By experiment, one obtains for Sm4I6O (P63mc, 293 K) a unit cell of a = 10.441 Å, c = 8.046 Å, 34.53 Å³ per atom.

By experiment, one obtains for NdAl2Ge2 (P-3m1, powder) a unit cell of a = 4.269 Å, c = 6.832 Å.

By experiment, one obtains for CuC5O5N3H5 (Pnma, 173 K) a unit cell of a = 7.7 Å, b = 6.777 Å, c = 14.851 Å, 10.20 Å³ per atom.

By experiment, one obtains for Rb2MnF6 (Fm-3m, powder) a unit cell of a = 8.528 Å.

Measurements on BaCo2As2 (I4/mmm, ThCr2Si2-type body-centred tetragonal) yield a unit cell of a = 3.957 Å, c = 12.67 Å.

By experiment, one obtains for BaCuTe2O7 (Ama2) a unit cell of a = 5.487 Å, b = 15.412 Å, c = 7.207 Å, 13.85 Å³ per atom.

Measurements on UCo4B4 (P42/nmc) yield a unit cell of a = 5.097 Å, c = 7.037 Å, 10.16 Å³ per atom.

Measurements on CePd5Al2 (I4/mmm, tetragonal ZrNi2Al5-type, 300 K) yield a unit cell of a = 4.167 Å, c = 14.942 Å.

By experiment, one obtains for ScB4Ir3 (P63/m) a unit cell of a = 7.576 Å, c = 3.442 Å, 10.69 Å³ per atom.

Measurements on Ag2H5C6SClO5 (P21/c, 295 K) yield a unit cell of 12.43 Å³ per atom.

By experiment, one obtains for CaNdCrO4 (Cmce, 295 K) a unit cell of b = 11.954 Å.

Measurements on FeBiO3 (R3c, 295 K) yield a unit cell of a = 5.58 Å, c = 13.872 Å, 12.47 Å³ per atom.

By experiment, one obtains for CsMnBi (P4/nmm, powder, 8.5 K) a unit cell of c = 8.933 Å.

Measurements on H5C3NO (P212121, 200 K) yield a unit cell of a = 7.734 Å, b = 8.27 Å, c = 10.429 Å, 8.34 Å³ per atom.

By experiment, one obtains for VC0.40N0.60 (Fm-3m) a unit cell of a = 4.146 Å.

Measurements on Eu2Re6S11 (R-3c) yield a unit cell of a = 9.027 Å, c = 31.574 Å, 19.55 Å³ per atom.

Measurements on Li2CdPb (F-43m) yield a unit cell of a = 6.837 Å, 19.97 Å³ per atom.

By experiment, one obtains for TiInAu2 (Fm-3m) a unit cell of a = 6.527 Å, 17.38 Å³ per atom.

Measurements on C18H4Cl4N4S4 (P-1) yield a unit cell of a = 6.1 Å, b = 7.63 Å, c = 10.25 Å.

By experiment, one obtains for H3AuC3N2Cl2 (P21/c, 293 K) a unit cell of 14.92 Å³ per atom.

Measurements on RbTaTeO6 (Fd-3m) yield a unit cell of a = 10.272 Å.

Measurements on H7C4N5O (P-1, 100 K) yield a unit cell of 8.73 Å³ per atom.

By experiment, one obtains for Cs2HgI4 (P21) a unit cell of 50.80 Å³ per atom.

Measurements on GdVSb3 (Pbcm) yield a unit cell of a = 12.82 Å, b = 6.22 Å, c = 5.96 Å.

Measurements on Zr0.93Cr2.07 (Fd-3m, 295 K) yield a unit cell of a = 7.199 Å.

By experiment, one obtains for Sr2MnSi2O7 (P-421m, powder, 295 K) a unit cell of a = 8.132 Å, c = 5.159 Å.

By experiment, one obtains for TiH8N2F5 (Pnma, 293 K) a unit cell of a = 6.362 Å, b = 7.559 Å, c = 11.059 Å, 8.31 Å³ per atom.

By experiment, one obtains for ZrTe2Cl12 (R-3c) a unit cell of a = 11.318 Å, c = 70.909 Å, 29.13 Å³ per atom.

Measurements on ZnH2O2 (P212121) yield a unit cell of a = 4.905 Å, b = 5.143 Å, c = 8.473 Å, 10.69 Å³ per atom.

By experiment, one obtains for GdAuAs2 (P4/nmm, powder) a unit cell of a = 4.016 Å, c = 10.148 Å.

By experiment, one obtains for C12H8ClCuNO (P-1, 293 K) a unit cell of 10.39 Å³ per atom.

Measurements on TiOs (Pm-3m) yield a unit cell of a = 3.08 Å, 14.61 Å³ per atom.